The band gap is 2.49 eV in Zn0.83Cd0.17Se, against 1.15 eV in Cd(InTe2)2. How wide is the band gap in Cd0.37Zn0.63Se? It's 2.23 eV. The valence and conduction bands of CdTl2Se4 are separated by 0.84 eV. The valence and conduction bands of Zn0.11Cd0.89Se are separated by around 1.82 eV. For cadmium selenogallate (CdGa2Se4), Eg = 2.43 eV.